| composition | ordered moment [μB], experimental |
|---|---|
| Fe2SiO4 (Pnma, for Fe) | 4.4 |
| La2NaRuO6 (P21/c, powder, monoclinic double perovskite, for Ru, 4 K) | 1.87 |
| Nd2Zr2O7 (Fd-3m, cubic pyrochlore, for Nd, 0.1 K) | 1.26 |
| FeBiO3 (R3c, give or take 0.2, including the spin that spreads onto neighbouring oxygen, at 5 K, by inelastic neutron scattering, on a single crystal, for Fe) | 3.9 |